LaOBr exhibits a forbidden gap of around 5.35 eV.

The forbidden gap of LaTe is 0 eV, as it is metallic.